| Compound | Band gap (eV) |
|---|---|
| Ir3Th | 0 |
| CeIr2B2 | 0 |